Y2Ni7
Band gap: 0 eV

potassium trifluoronickelate (KNiF3)
Band gap: 6.2 eV

CsNi2Se2
Band gap: 0 eV

LaNi4Cu
Band gap: 0 eV